Energy gap
- GdMnO3: 1.2 eV
- Mn2CoGa: 0 eV
- ErMnO3: 1.6 eV
- Tl2Mn2O7: 1.6 eV